Consider tetraindium triselenide (In4Se3), which has a band gap of approximately 0.65 eV. How wide is the band gap in In1.2Ga0.8HgSe4? It's around 1.79 eV. What is the band gap of CaAuIn2? It has none, as it is a metal. Ba4In8Sb16 has a 0.1 eV band gap. Another example is strontium indate (SrIn2O4), with a band gap of 3.6 eV. In8S2.82Te12.18 possesses a band gap of about 1.12 eV.